| Compound | Band gap (eV) |
|---|---|
| Cs3Sb0.96Bi1.04Cl9 | 2.83 |
| EuPd2Sb2 | 0 |
| Ti0.95Sb0.05O2 | 3.1 |
| Rb3Sb | 1.0 |